Measured properties

SrDyCuS3 (Pnma, polycrystal) | experimental | unit cell a = 10.2 Å, b = 3.944 Å, c = 12.966 Å
Te0.923Se0.077 (P3221, nanostructure) | experimental | unit cell a = 4.454 Å, c = 5.874 Å
ZnH10C4S2Cl2 (P21/c, 170 K) | experimental | unit cell 12.70 Å³ per atom
TbRhIn (P-62m) | experimental | unit cell a = 7.48 Å, c = 3.904 Å
VO2 (P42/mnm, film, 140 nm) | experimental | unit cell a = 4.547 Å
SmMn2Si2 (I4/mmm, powder, tetragonal ThCr2Si2-type, 300 K) | experimental | unit cell a = 3.973 Å, c = 10.503 Å
Nb3Rh0.1Au0.9 (Pm-3n) | experimental | unit cell a = 5.196 Å
Np3Te4 (I-43d) | experimental | unit cell a = 9.405 Å, 29.71 Å³ per atom